Reported measurements

As measured, MnSO4 (Cmcm, at 4.2 K, by neutron diffraction, on a polycrystal, for Mn) is found to have an ordered moment of 4.8 μB.
CaMn2P2 (P-3m1, for Mn, 6 K) was studied experimentally, and its ordered moment equals 4.2 μB.